Experimental results

In the laboratory, La2TeI2 (R-3m, powder) shows a unit cell of a = 4.51 Å, c = 32.526 Å.

According to lab measurements, Cr0.98Mo0.02Si2 (P6222, 90% dense) has a unit cell of a = 4.433 Å, c = 6.369 Å.

In the laboratory, TiCl4 (P21/c, 150 K) shows a unit cell of 29.62 Å³ per atom.

In the laboratory, RhPb (P-62m, distorted kagome, ZrNiAl-like distortion of CoSn type, 293 K) shows a unit cell of a = 5.679 Å, c = 4.431 Å.

In the laboratory, YH2 (Fm-3m) shows a unit cell of a = 5.205 Å.

According to lab measurements, Cs4V2S4O3 (Pnma) has a unit cell of a = 13.328 Å, b = 8.791 Å, c = 12.214 Å, 27.52 Å³ per atom.

According to lab measurements, Li3PO4 (Pnma) has a unit cell of a = 10.475 Å, b = 6.115 Å, c = 4.923 Å, 9.85 Å³ per atom.

In the laboratory, UAl3Ni2 (P6/mmm) shows a unit cell of a = 5.565 Å, c = 4.521 Å, 20.21 Å³ per atom.

In the laboratory, Ta2Se8I (I422) shows a unit cell of c = 12.824 Å.

According to lab measurements, Sr0.065Bi2Se2.9S0.1 (R-3m, 295 K) has a unit cell of a = 4.141 Å, c = 28.555 Å.

According to lab measurements, Ba3Ce2C5O15F2 (C2/m) has a unit cell of 13.35 Å³ per atom.

According to lab measurements, CHO2N5 (P21, 123 K) has a unit cell of 11.18 Å³ per atom.

According to lab measurements, AgBr (Fm-3m) has a unit cell of a = 5.772 Å, 24.04 Å³ per atom.

In the laboratory, ZrZn2 (Fd-3m) shows a unit cell of a = 7.397 Å, 16.86 Å³ per atom.

In the laboratory, CuNi3N (Pm-3m, film, 90 nm) shows a unit cell of a = 3.75 Å.

In the laboratory, Bi5Ti3FeO15 (Fmm2) shows a unit cell of a = 5.432 Å, b = 41.149 Å, c = 5.469 Å.